Band gap
- Cs6Sn2Se4(PSe5)2: 2.09 eV
- CsPbPSe4: 2.08 eV
- TlErP2Se6: 2.13 eV
- SnS1.25Se0.75: 1.71 eV
- K3AgSn3Se8: 1.8 eV
- Cu7GeSe5I: 1.37 eV
- MnSe: 2.5 eV
- TlMo6Se8: 0 eV
- NaYbSe2: 1.9 eV
- TlFeSe2: 0.68 eV